| Compound | $E_g$ (eV) |
|---|---|
| LiMgBi | 0.4 |
| BiOF | 3.6 |
| BiI₃ | 1.7 |
| Bi₂Pt | 0 |
| Bi1.1Sb0.9Te2S | 0.36 |
| Bi₄B₂O₉ | 3.02 |